Measured properties

compound, source, value [pm]
"Y2Si2O7 (C2/m): Lattice constant a of Y2Si2O7 in the zeta form (P21/m, two formula units per cell) instead of the C2/m beta form; the absolute value in the P21/m cell, not a difference", lab-measured, 503.59
"As2O3 (P21/c, P21/n setting): Lattice constant c in the P21/n setting (beta = 95.0 degrees; not the standard P21/c) of claudetite-type As2O3 with half the As replaced by Sb in an ordered way (AsSbO3, x = 0.5)", lab-measured, 544
"As2O3 (P21/c): Mean As-O bond length in claudetite-type As2O3 with half the As replaced by Sb in an ordered way (AsSbO3, x = 0.5)", lab-measured, 180